YSi is a metallic conductor, and has no gap. Ba₂Si₅N₈ is characterized by a gap of about 4.43 eV.